Band-gap energy
- vanadium tetrasulphide (VS4): 1.0 eV
- YVO3: 1.7 eV
- strontium pyrovanadate: 2.97 eV
- thulium orthovanadate: 3.7 eV
- chromium vanadate: 2.6 eV
- holmium orthovanadate (HoVO4): 3.79 eV